What is the bandgap of K₇TaAs₄? It is 1.8 eV.

KCl is an insulator. Its bandgap is approximately 8.5 eV.

The accepted value for the bandgap of KNb₃O₈ is around 3.7 eV.

(K₃I)SmB₁₂(GaS₄)₃ is a semiconductor. Its bandgap is 2.35 eV.

Take the bandgap of KHgSbSe₃ to be 1.85 eV.

It takes 0.9 eV to lift an electron across the bandgap of KSb.

KY(WO₄)₂ has a wider bandgap (4.3 eV) than KPbBiSe₃ (0.58 eV).

KBiSe₂ (alloy) has a 0.84 eV bandgap.

K₂Ag₂SnSe₄ is a semiconductor with a bandgap of approximately 1.8 eV.